Values from experiment

Experiments find that H14C6NClO (P212121, 100 K) has a unit cell of a = 8.274 Å, b = 9.745 Å, c = 9.754 Å, 8.55 Å³ per atom. Experiment gives Sb2S3 (Pnma) a unit cell of a = 11.299 Å, b = 3.831 Å, c = 11.227 Å, 24.30 Å³ per atom. Experiment gives NdNiO3 (Pnma) a unit cell of a = 5.386 Å, b = 7.608 Å, c = 5.384 Å, 11.03 Å³ per atom. Experiments find that LuPo (Fm-3m) has a unit cell of a = 6.159 Å. Experiments find that C5H5O2 (P-1, 293 K) has a unit cell of 9.78 Å³ per atom. Experiment gives C11H7ClN4O (P-1, 120 K) a unit cell of 10.91 Å³ per atom. Experiment gives Ni3P2H16O16 (C2/m, 298 K) a unit cell of 7.99 Å³ per atom. Experiment gives NbC (Fm-3m) a unit cell of a = 4.469 Å, 11.16 Å³ per atom. Experiments find that Co0.1Bi2Se3 (R-3m, doped, rhombohedral tetradymite, hexagonal setting) has a unit cell of c = 28.69 Å. Experiments find that Eu(SnPd)2 (P4/nmm) has a unit cell of a = 4.624 Å, c = 10.458 Å. Experiment gives Ba10P6SO24 (P-3) a unit cell of a = 10.252 Å, c = 7.659 Å, 17.00 Å³ per atom. Experiments find that Cu2SnTe3 (F-43m) has a unit cell of a = 6.048 Å. Experiment gives CaFe2As1.85P0.15 (I4/mmm) a unit cell of a = 3.9 Å, c = 11.684 Å. Experiment gives Ba0.4Sr0.6MoO4 (I41/a) a unit cell of c = 12.34 Å. Experiments find that Fe3Al2(SiO4)3 (Ia-3d, powder, 294.7 K) has a unit cell of a = 11.526 Å. Experiment gives CoAlFeO4 (Fd-3m) a unit cell of a = 8.258 Å.